Gap
- YNi2B2C: 0 eV
- Bi2YO4Cl: 2.5 eV
- Ba2YTaO6: 4.6 eV
- YCuOSe: 2.58 eV